Zn0.88Mn0.12Te's band gap is 2.32 eV. The band gap in DyMn₂O₅ amounts to around 1.78 eV.